CuAlTe₂ possesses a bandgap of about 2.06 eV. Rb₂TeCl₆ is known to have a bandgap of around 2.38 eV. Another example is Ag₂SnTe₃, with a bandgap of approximately 0.08 eV. USbTe is a metallic conductor, and has no bandgap. With a bandgap of around 1.04 eV, Cu₂Te is a semiconductor. LaTe₃ is metallic, so its bandgap is 0 eV.